Table 7. Band gap of some solids
Material	E_g (eV)
SrCuSF	3.1
LaS0.813Se0.187F	2.53
KF	10.8
LaS0.513Se0.487F	2.35